Band gap
- BaZn₂As₂: 0.23 eV
- As0.19P0.81: 0.2 eV